ZnFe2O4 exhibits a band gap of about 1.9 eV. The band gap is 0.13 eV in CeFe4P12, against 0.06 eV in FeSi. Na2FeH4C5(N2O)3 is a semiconductor whose band gap is approximately 2.45 eV.